What is the band gap of SnCl₂? It is about 3.9 eV.

E_g(Ge0.946Sn0.054) = 0.61 eV.

For Cs₂SnAs₂Se₉, E_g = 1.45 eV.

The band gap in Li₄CdSn₂S₇ amounts to around 2.59 eV.

Zr₃Sn has a band gap of 0 eV. It is a metal.

CsSnI₂Br (E_g = 1.4 eV) is a semiconductor.